Another example is manganese pyrovanadate (Mn2V2O7), with an energy gap of about 1.75 eV. UGa3 is a metal ($E_g$ = 0 eV).